Table 4. Energy gap of some solids
Material	Eg (eV)
SnMo6S6Se2	0
LaBS3	3.18
KSrPS4	3.92
KCu3S2	1.46
GaNb4S8	0.13
In8S2.82Te12.18	1.12